| composition | value [1], lab-measured |
|---|---|
| MnGe (P213, powder, 295 K): Pressure derivative dB/dP of the bulk modulus of the low-spin state, from 7 to 30 GPa at room temperature (Murnaghan fit with B0 = 237 GPa and V0 = 106.6 A^3 per cell); positive means stiffening | 4.3 |
| Mn5Si3 (P63/mcm, powder, 270 K): Fraction of the 6g metal sites occupied by Fe in Mn2Fe3Si3 (60% of Mn replaced by Fe; a random distribution would give 0.6) | 0.391 |
| As (R-3m, 295 K): Atomic position parameter u of arsenic (atoms at ±(u,u,u) in the rhombohedral cell) at a hydrostatic pressure of 26.5 GPa, where the rhombohedral angle reaches 60 degrees; u rises with pressure towards the simple-cubic 0.250 | 0.241 |
| Ni (Fm-3m, 295 K): Volume exponent -dln(E_D)/dln(V) of the Debye energy E_D of Ni derived from the Lamb-Mössbauer factor, on compression from ambient pressure to 100 GPa at room temperature (positive: phonons stiffen on compression; E_D rises from 33 to 60 meV) | 2.09 |
| Be (P63/mmc, hcp, 300 K): K0', Rydberg-Vinet fit | 3.27 |
| GaN (P63mc, film): Axial ratio c/a of wurtzite ScxGa1-xN at x = 0.05, lowered from 1.635 in the Sc-free film | 1.621 |
| Co3(SnS)2 (R-3m, powder, 298 K): Fraction of the Sn sites within the Co kagome layers that In occupies in Co3Sn1.6In0.4S2 (0.260 on the interlayer sites; a random distribution would give 0.20 on both) | 0.14 |
| KCl (Fm-3m): Elasto-optic constant p11 at 10.6 micrometres: change of 1/n^2 for light polarised along a cube axis per unit strain along that axis (tensile strain positive; a positive value means stretching lowers the refractive index) | 0.2 |